The conduction band of osmium diphosphide lies 1.2 eV above its valence band. For OsTa, the band gap is zero. Osmium diboride is a metallic conductor, and has no band gap. Os2Y is a metallic conductor, and has no band gap.